compound, source, unit cell
"AsS (P21/c, 296 K)", experimental, 24.9 Å³ per atom
"Rb2Li2SiO4 (P-1, powder)", experimental, b = 5.65 Å
MnPd (Pm-3m), experimental, "a = 3.15 Å, 15.6 Å³ per atom"
YTc2 (P63/mmc), experimental, "a = 5.37 Å, c = 8.85 Å, 18.4 Å³ per atom"
ScCrAl (P63/mmc), experimental, c = 8.6 Å
"Cs3Fe2Br9 (P63/mmc, 299 K)", experimental, "a = 7.54 Å, c = 18.58 Å, 32.7 Å³ per atom"
"TiO2 (I41/amd, powder)", experimental, "a = 3.79 Å, c = 9.54 Å"
Co2Ti0.6Nb0.4Al (Fm-3m), experimental, a = 5.87 Å
NbZn2 (P63/mmc), experimental, "a = 5.05 Å, c = 16.32 Å, 15.0 Å³ per atom"
YScO3 (Ia-3), experimental, a = 10.23 Å
"AgH5C4N2 (P21/c, 293 K)", experimental, 8.6 Å³ per atom
Tb2O3 (I213), experimental, "a = 10.7 Å, 15.3 Å³ per atom"